Ge0.825Sn0.175 (E_g = 0.38 eV) is a narrow-gap material. What is the energy gap of Pb0.94Sn0.06Se0.94Te0.06? It is 0.16 eV. Sr2SnO4 has an energy gap of about 4.6 eV. For SnO2, the energy gap is approximately 3.6 eV.